Experimental results

| compound | unit cell, lab-measured |
|---|---|
| Ba2InOsO6 (Fm-3m, powder, 295 K) | a = 8.224 Å |
| Cu2Hg2SF6 (Fd-3m) | a = 10.735 Å, 14.06 Å³ per atom |
| Li10Si(PS6)2 (P42/nmc) | a = 8.65 Å, c = 12.51 Å |
| CaHI (P4/nmm, powder) | c = 8.849 Å |
| Fe0.24Ti2S4 (C2/m) | a = 12.905 Å, b = 3.428 Å, c = 5.945 Å |
| ZnH8C6O8 (Pnma, 293 K) | a = 7.368 Å, b = 8.135 Å, c = 15.107 Å, 9.84 Å³ per atom |
| H6C5S5I2 (P21/c, 150 K) | 16.58 Å³ per atom |
| PbMnTeO6 (P312, powder) | a = 5.101 Å |
| C2H8FN4O4P (Cc, 119.8 K) | a = 6.657 Å, b = 6.995 Å, c = 16.288 Å |
| H6C2NClO (P21/m, 298 K) | 10.42 Å³ per atom |
| SrPdMg2 (Cmcm) | c = 8.205 Å |
| Li3TbBi2 (P-3m1, 200 K) | c = 7.309 Å |
| LaSbTe (P4/nmm) | a = 4.44 Å |
| SmCuZnAs2 (P-3m1) | a = 4.142 Å, c = 6.756 Å |
| Bi0.5Sb1.5S3 (Pnma) | a = 11.26 Å, b = 3.87 Å, c = 11.21 Å |
| CoC4O4 (P21/m) | 15.27 Å³ per atom |